Band gap
- ScAlAu₂: 0 eV
- AuTeI: 0.9 eV
- Au₃Cu: 0 eV
- RbAuCl₄: 2.37 eV
- Rb₂Au₂Cd₂S₄: 2.81 eV
- Au₂Pb: 0 eV
- AuAl: 0 eV
- AuAl₂: 0 eV
- AuGa: 0 eV
- Ag₃AuSe₂: 0.9 eV